CuTa2O6
Band gap: 2.4 eV

Ti0.9688V0.0312O2
Band gap: 3.22 eV